Some typical values of the bandgap are 2.71 eV for Ag₅P(S₂Cl)₂, 3.26 eV for Li₂CdSnS₄, 1.9 eV for La₅Ti₂CuS₅O₇, 2.05 eV for Mg₂SnS₄, 1.6 eV for Pb₉As₄S₁₅, 0 eV for Co₉S₈, 1.85 eV for Sr2F2Bi0.667S2, 2.78 eV for Ba₂Sb₂O₂S₃, 5.3 eV for La₂O₂SO₄ and 2.8 eV for Sc₂S₃.